The forbidden gap is 0.6 eV for gold monoselenide (AuSe), 0 eV for AuGa, 0.07 eV for Ce3Sb4Au3 and 0 eV for AuTh2.